What is the bandgap of Rh17S15? It has none, as it is a metal. HfS1.66Se0.34 possesses a bandgap of 1.73 eV. Iron monosulfide is a narrow-gap material. Its bandgap is around 0.1 eV. Germanium disulfide has a 3.4 eV bandgap. The accepted value for the bandgap of NbS3 (P21/m) is about 0.38 eV. The accepted value for the bandgap of silver thiophosphate (Ag3PS4) is approximately 2.43 eV. For SrHgSnS4, the bandgap is around 2.72 eV. KZrCuS3 is a semiconductor whose bandgap is 1.4 eV. ZrRuSi is metallic, so its bandgap is 0 eV. Mo4Ru2Se8 is a semiconductor whose bandgap is about 1.3 eV.